Eg(Cs2MnP2Se6) = 2.19 eV.

Eg(copper diphosphide) = 1.55 eV.

For V2PO5, the band gap is approximately 0.48 eV.

What is the band gap of YRu4P12? It has none, as it is a metal.